Co₉S₈ has a gap of 0 eV. It is a metal. RuS1.95 is characterized by a gap of approximately 1.36 eV.